| Compound | $E_g$ (eV) |
|---|---|
| K2BaSnS4 | 3.09 |
| KSnAsS5 | 2.11 |
| KSnSb | 0.54 |
| KCu4Se3 | 0 |